SnS0.83Se1.17
Band gap: 1.53 eV

Eu2MnGe2S6O
Band gap: 2.34 eV

Zr0.2Ti0.8S3
Band gap: 1.19 eV

Ti2SC
Band gap: 0 eV

AgMo6S8
Band gap: 0 eV

As4S4
Band gap: 2.5 eV

Zn3(PS4)2
Band gap: 3.3 eV

Lu2S3
Band gap: 3.18 eV

Tl2GeS3
Band gap: 2.3 eV

KCuLa2S6
Band gap: 2.4 eV